Reported measurements

Task: give the experimental result for BN (P63/mmc, nanostructure, 1 layer, in the basal plane, 295 K).
Answer: thermal conductivity of the isotopically enriched crystal 1010 W/(m K)